Values from experiment

Li3Sb (P63/mmc, powder): Applied pressure at which hexagonal Li3Sb (P63/mmc) was seen to start transforming to the denser cubic Fm-3m phase at room temperature; only a small amount converts. Lowest pressure reported, applied by pressing powder in a steel die (not truly hydrostatic), with X-ray diffraction after release | experimental | value 60 MPa